Take the band gap of In₂Se₃ (R3m) to be 1.35 eV.

For Ba₃ScInO₅Cu₂S₂, the band gap is 2.41 eV.

LaRhIn₅ is a metal, with no band gap.

For CuIn2Se3.5, the band gap is approximately 1.22 eV.

Al0.66In1.34Se3 has a 2.2 eV band gap.

For indium monobromide, $E_g$ = 2.13 eV.